AgCrO2
Band gap: 1.68 eV

BaSr2Sc2Cu2S2O5
Band gap: 3.21 eV

CaBi2Nb2O9
Band gap: 3.46 eV

Ag2CO3
Band gap: 2.5 eV

WO3
Band gap: 2.7 eV

CuB2O4
Band gap: 4.0 eV

Pr0.5Sr0.5MnO3
Band gap: 0.3 eV

InOOH
Band gap: 3.7 eV

NdCuTeO
Band gap: 2.26 eV

CsIO2F2
Band gap: 4.5 eV